CaMnBi2 has a band gap of 0 eV. It is a metal.

Mn3Si is metallic, so its band gap is 0 eV.

MnSi is metallic, so its band gap is 0 eV.

With a band gap of 1.0 eV, PrMnO3 is a semiconductor.

With a band gap of 0.59 eV, Ba2Mn2Sb2O is a semiconductor.

Another example is Ca0.95Mn0.05MoO4, with a band gap of 3.76 eV.

What is the band gap of Li2MnSnSe4? It is approximately 2.03 eV.

Na8Mn2(Ge2Se6)2 has a 1.95 eV band gap.

MnAs3H4S6N is a semiconductor. Its band gap is 2.08 eV.

Ca3Mn2O7 is a semiconductor with a band gap of 1.29 eV.